Li4WO5 (P-1, powder, absorption onset in UV-Vis diffuse reflectance) | measured | optical gap 4.1 eV
Sr5Nb4O15 (P-3c1, at an unstated temperature, from the onset of diffuse reflectance, on a powder) | measured | optical gap 4.0 eV
BiS2 (C2/m, at an unstated temperature, by UV-Vis-NIR spectroscopy) | measured | optical gap 1.1 eV
Sn0.8988Sb0.1012O2 (P42/mnm, nanostructure, Tauc plot of the absorption of a dispersion in water) | measured | optical gap 4.4 eV
Sn0.90Co0.10O2 (P42/mnm, nanostructure, diffuse reflectance, 295 K) | measured | optical gap 3.2 eV
Ti0.96Fe0.04O2 (P42/mnm, film, spectroscopic ellipsometry at room temperature) | measured | optical gap 3.4 eV
Al0.23In0.02Ga0.75N (P63mc, spectroscopic ellipsometry, in the basal plane, 295 K) | measured | optical gap 3.7 eV
Sr2TiO4 (I4/mmm, from a Tauc plot for an indirect gap, at an unstated temperature, by diffuse reflectance, on a powder) | measured | optical gap 3.5 eV